The valence and conduction bands of MgWO4 are separated by 4.06 eV. AgMg3 has no band gap: it is a metal. Eu(MgBi)2 has a 0.3 eV band gap. LuRh2 is a metallic conductor, and has no band gap. Cu3LuS3 is a semiconductor whose band gap is about 1.5 eV. It takes about 8.27 eV to lift an electron across the band gap of LuPO4.